C22H18NPCuI
Band gap: 2.3 eV

Bi2O2(OH)(NO3)
Band gap: 3.24 eV

In(OH)3
Band gap: 5.15 eV

U3F12(H2O)
Band gap: 3.8 eV